NH₄H₂PO₄
Gap: 6.8 eV

niobium mononitride
Gap: 0 eV